Experimental results

formula	unit cell (measured)
CaCo1.84As2 (I4/mmm)	a = 3.99 Å, c = 10.3 Å
HBr (Fmmm)	a = 5.55 Å, b = 5.64 Å, c = 6.06 Å, 23.7 Å³ per atom
Mn1.74Fe0.26AlB2 (Cmmm)	a = 2.93 Å, b = 11.06 Å, c = 2.9 Å
TiPd (Pmma, powder)	b = 2.81 Å
Co3O4 (Fd-3m, powder, cubic spinel)	a = 8.08 Å
H5C6NO3 (P21/m, 125 K)	9.9 Å³ per atom
Ca2Fe2O5 (Pnma)	a = 5.43 Å, b = 14.77 Å, c = 5.6 Å, 12.5 Å³ per atom
CaZn2As2 (P-3m1)	a = 4.16 Å, c = 7.01 Å, 21.0 Å³ per atom
Er4O4Se3 (Cmcm, powder, 295 K)	c = 4.09 Å
Mg3Si2H4O9 (P31m)	a = 5.33 Å, c = 7.26 Å, 9.9 Å³ per atom
MnOOH (Pnma, groutite (diaspore type), Pnma setting, 298 K)	a = 10.67 Å, b = 2.87 Å, c = 4.55 Å
B3Pb3NO10 (Pnma, 293 K)	a = 10.35 Å, b = 7.89 Å, c = 11.21 Å, 13.5 Å³ per atom
Ga2PbO4 (P1)	15.1 Å³ per atom
BaCr2As2 (I4/mmm, tetragonal ThCr2Si2 type, 300 K)	a = 3.97 Å, c = 13.63 Å
K5As2Au (P63/mmc)	a = 5.73 Å, c = 19.22 Å
CuW3Cl7 (Pn-3, 293 K)	a = 12.81 Å, 23.9 Å³ per atom
V2Cu5O10 (P21/c)	11.5 Å³ per atom
La0.14Y0.86 (P63/mmc)	a = 3.68 Å, c = 5.79 Å
InGaZnO4 (R-3m)	a = 3.3 Å, c = 26.1 Å
BPPbO5 (P3121)	a = 6.85 Å, c = 6.82 Å, 11.6 Å³ per atom
Mo0.92Co0.08S2 (P63/mmc, nanostructure)	a = 3.14 Å, c = 12.4 Å
Sr3P2O8 (R-3m)	a = 5.38 Å, c = 19.75 Å, 12.7 Å³ per atom
CaBi2 (Cmcm, powder, orthorhombic ZrSi2 type, 300 K)	a = 4.7 Å, b = 17.08 Å, c = 4.61 Å
Ba3Nb2ZnO9 (P-3m1, polycrystal)	a = 5.79 Å, c = 7.08 Å